yttrium trihydride (YH₃)
Gap: 2.45 eV

C₁₄H₁₀
Gap: 3.9 eV